Hafnium(IV) oxide (HfO2) has a wider gap (5.8 eV) than Hf0.3Ti0.7Se2 (0.1 eV).